USnAu is a metal (Eg = 0 eV).

FeGa5U has a bandgap of 0 eV. It is a metal.

The bandgap of uranium dodecaboride is 0 eV, as it is metallic.

UPt4Ir is a metal (Eg = 0 eV).

UGe3 has no bandgap: it is a metal.

UPt has a bandgap of 0 eV. It is a metal.

TmIn3 is a metal (Eg = 0 eV).

Another example is thulium sesquioxide (Tm2O3), with a bandgap of 5.4 eV.

Thulium orthochromite exhibits a bandgap of 3.29 eV.

For thulium nickel borocarbide, the bandgap is zero.